Laboratory data

CuH6SO7 (Cc, 100 K) by measurement -> unit cell 8.83 Å³ per atom
Na4Si23 (Pm-3n) by measurement -> unit cell a = 10.196 Å, 19.63 Å³ per atom
Sb3Pd8 (R3) by measurement -> unit cell a = 7.59 Å, c = 43.2 Å, 16.33 Å³ per atom
Bi26Mo10O69 (P-1, 100 K) by measurement -> unit cell 15.62 Å³ per atom
Ti2GaC (P63/mmc) by measurement -> unit cell a = 3.063 Å, c = 13.312 Å
MgSiO3 (R-3) by measurement -> unit cell a = 4.729 Å, c = 13.559 Å, 8.75 Å³ per atom
TbB6 (Pm-3m, 300 K) by measurement -> unit cell a = 4.103 Å
IrO2 (P42/mnm, powder) by measurement -> unit cell a = 4.517 Å, c = 3.159 Å
K (Im-3m, 78 K) by measurement -> unit cell a = 5.247 Å, 72.23 Å³ per atom
MoBr3 (Pmmn, 298 K) by measurement -> unit cell a = 6.077 Å, b = 11.442 Å, c = 6.605 Å, 28.70 Å³ per atom
Yb6Fe23 (Fm-3m) by measurement -> unit cell a = 11.95 Å, 14.71 Å³ per atom
BaB8O13 (P4122) by measurement -> unit cell a = 8.56 Å, c = 13.2 Å, 10.99 Å³ per atom